Band-gap energy
- LiIn₂CuSe₄: 1.5 eV
- Li₃SrMnN₃: 1.11 eV